Some typical values of the band gap are 4.02 eV for calcium pyroantimonate (Ca2Sb2O7), 2.43 eV for cadmium gallium selenide (CdGa2Se4), 0.55 eV for tricadmium diphosphide and 5.1 eV for cadmium metasilicate.